Measured properties

| composition | value [fraction of Si sites], experimental |
|---|---|
| Si2Mo (I4/mmm): Solubility limit of Al in tetragonal (C11b) MoSi2, as the fraction x of Si sites taken by Al in Mo(Si1-xAlx)2 (temperature not stated); beyond it, an Al-rich hexagonal C40 phase forms | 0.045 |